LaNi₅ has a forbidden gap of 0 eV. It is a metal.

The forbidden gap of La₃Pd₄Ge₄ is 0 eV, as it is metallic.

The conduction band of Ba₂La₂Zn(WO₆)₂ lies around 3.75 eV above its valence band.

LaPt₄Ge₁₂ is a metal, with no forbidden gap.

SrLa₄Ti₄O₁₅ (E_g = 3.82 eV) is a wide-gap material.

La₂Te₃ is characterized by a forbidden gap of 1.4 eV.